The accepted value for the gap of Pr₂Ru₂O₇ is around 0.25 eV.

Pr₅Si₃ is a metal, with no gap.

Another example is Pr₄Se₃O₄, with a gap of around 1.87 eV.

PrMo₆Se₈ is a metal, with no gap.

Take the gap of Pr0.5Sr0.5MnO3 to be 0.3 eV.

What is the gap of Pm? It has none, as it is a metal.